Values from experiment

By experiment, one obtains for BiSnSbO6 (Fd-3m, powder, cubic pyrochlore, UV-vis diffuse reflectance) a band gap of 2.8 eV.

By experiment, one obtains for Zn0.94Mn0.06O (P63mc, film, optical absorption edge) a band gap of 3.4 eV.

By experiment, one obtains for YVO4 (I41/amd, optical absorption) a band gap of 3.8 eV.

Measurements on MoSe2 (P63/mmc, monolayer, ionic liquid gated transistor threshold voltages) yield a band gap of 2.1 eV.

By experiment, one obtains for Sb4O5Cl2 (P21/c, powder, monoclinic, UV-vis diffuse reflectance) a band gap of 3.3 eV.

Measurements on P2Pd3S8 (P-3m1) yield a band gap of 2.2 eV.

Measurements on PbBiO2Br (I4/mmm, absorption edge in diffuse reflectance at ambient pressure) yield a band gap of 2.3 eV.

By experiment, one obtains for CuH3C4IN (P-1, powder, diffuse reflectance) a band gap of 2.3 eV.

Measurements on Te (P3121, film, optical absorption) yield a band gap of 0.3 eV.

Measurements on AgGaS2 (Pna21, nanostructure, optical absorption, 295 K) yield a band gap of 2.7 eV.

Measurements on Zn0.11Cd0.89Se (P63mc, free-exciton photoluminescence at room temperature) yield a band gap of 1.8 eV.

By experiment, one obtains for ZnO (P63mc, film, wurtzite, optical transmission, 300 K) a band gap of 3.3 eV.

By experiment, one obtains for BaAg2SiS4 (I-42m, powder, diffuse reflectance) a band gap of 2.3 eV.

Measurements on Al2O3 (R-3c, film, XPS energy-loss onset) yield a band gap of 8.8 eV.

Measurements on Ga2O3 (C2/m, ceramic, monoclinic beta, UV-vis absorption) yield a band gap of 4.6 eV.

By experiment, one obtains for InP (F-43m, Varshni fit to 0 K, 0 K) a band gap of 1.4 eV.

Measurements on HgO (Pnma, at an unstated temperature) yield a band gap of 2.2 eV.

Measurements on In6S7 (P21/m, intrinsic dark conductivity) yield a band gap of 0.8 eV.

Measurements on CuBr (F-43m, 1.6 K) yield a band gap of 3.1 eV.

By experiment, one obtains for LiGaO2 (Pna21, powder, optical band gap) a band gap of 5.6 eV.

Measurements on NbCuO3 (C2/m) yield a band gap of 2.0 eV.

Measurements on BiI0.3Br0.7 (C2/m, synchrotron ARPES on (001) below 15 K) yield a band gap of 0.2 eV.

By experiment, one obtains for Zn0.965Cd0.035Te (F-43m, film, optical absorption edge) a band gap of 2.3 eV.

Measurements on LiNb0.11Ta0.89O3 (R3c, optical absorption edge) yield a band gap of 4.0 eV.

By experiment, one obtains for BiSBr (Pnma, film, photothermal deflection spectroscopy) a band gap of 1.9 eV.

By experiment, one obtains for Sr2Ni0.94Mg0.06WO6 (I4/m, UV-vis diffuse reflectance) a band gap of 3.2 eV.

Measurements on BeTe (F-43m, zincblende) yield a band gap of 2.7 eV.

By experiment, one obtains for Rb2LiVO4 (Cmc21, powder, orthorhombic Cmc21, UV-vis-NIR diffuse reflectance) a band gap of 3.8 eV.

Measurements on Bi2O3 (P21/c, nanostructure, monoclinic alpha, UV-vis diffuse reflectance) yield a band gap of 2.8 eV.

By experiment, one obtains for Mn2O3 (Ia-3, film, optical absorptance) a band gap of 1.4 eV.

Measurements on Hg3AsS4Br (P63mc, optical absorption) yield a band gap of 2.4 eV.

Measurements on In0.3Ga0.7N (F-43m, spectroscopic ellipsometry) yield a band gap of 2.1 eV.